Some typical values of the bandgap are 0 eV for CePt5, 0.5 eV for Pu3S4, 0 eV for PuPd3 and 0 eV for plutonium (Pu).